With a band gap of 3.12 eV, Ba2SrSc2Cu2S2O5 is a wide-gap material. BaGe7P12 is a semiconductor. Its band gap is around 1.6 eV. Going from BaTiSe3 to BaHf0.64Zr0.36S3, the band gap rises from 0.2 eV to 1.96 eV. The band gap in BaZr0.9999Bi0.0001O3 amounts to about 4.9 eV. BaZr0.5Sn0.5O3 is known to have a band gap of about 4.2 eV.